Band gap
- Al₂Pt: 0 eV
- CePtSi: 0 eV
- PuPt₂: 0 eV
- Pt₂SnU₂: 0 eV
- (NH₄)₂PtI₆: 1.36 eV
- UPt₃: 0 eV
- GeLaPt: 0 eV
- platinum diantimonide: 0.1 eV
- BaSbPt: 0 eV
- PtSb: 0 eV